MgTi2(PO5)2 exhibits a bandgap of approximately 3.37 eV. CaMgZnN2 possesses a bandgap of 2.45 eV.